Bandgap
- BaBiClO2: 3.71 eV
- Sb4Cl2O5: 3.4 eV
- potassium palladium(II) chloride (K2PdCl4): 1.83 eV
- Rb4CuSb2Cl12: 0.9 eV
- calcium copper oxychloride: 2.04 eV
- TlHgCl3: 2.74 eV
- Cs2SnBr4.25Cl1.75: 3.33 eV
- Cs3Bi2I6Cl3: 2.07 eV
- dysprosium oxide chloride (DyOCl): 5.72 eV
- Pb4SCl6: 2.5 eV